Table 6. Band-gap energy of some solids
Material	E_g (eV)
NiSc2	0
YbNi2	0